The conduction band of CeClO lies 3.05 eV above its valence band.

For CeNi₅, the band gap is zero.

CeMgZn₂ is a metal, with no band gap.

KCeSiS₄ (Eg = 2.68 eV) is a semiconductor.

Ce₃PtIn₁₁ has no band gap: it is a metal.

CeTmS₃ is a semiconductor. Its band gap is 1.3 eV.